Measured properties

compound	unit cell (experimental)
H10C2SO3 (P21/c, 175 K)	9.62 Å³ per atom
AgPdI3O9 (P-1, 173 K)	15.61 Å³ per atom
FeH2SO5 (C2/c, powder, 295 K)	a = 7.086 Å, b = 7.55 Å
CaNa(ReO4)3 (P63/m, ThCd[MoO4]3 type, hexagonal, 293 K)	a = 9.917 Å, c = 6.365 Å